Reported measurements

compound, source, value [atomic volumes]
"Ni (Fm-3m, 6 K): Relaxation volume of one Ni vacancy in fcc nickel, in atomic volumes (negative: the lattice contracts), inferred from the measured Frenkel-pair and self-interstitial values", experimental, -0.22